The forbidden gap of K0.5Bi0.5TiO3 (3.01 eV) is narrower than that of NbO₂F (3.2 eV).